Fe2TiO5 is known to have a band gap of around 2.2 eV. The conduction band of CoTiO3 lies around 2.25 eV above its valence band. ZnBi12O20 is characterized by a band gap of 2.69 eV. Cd12Ge17B8O58 possesses a band gap of 4.27 eV. Take the band gap of CaBi4Ti4O15 to be 3.36 eV. With a band gap of 4.73 eV, EuNbO4 is a wide-gap material. HoFeO3's band gap is about 2.07 eV. How wide is the band gap in TiOCl? It's approximately 1.8 eV. CrTaO4's band gap is approximately 2.82 eV. It takes about 2.35 eV to lift an electron across the band gap of Eu2ZnGe2S6O.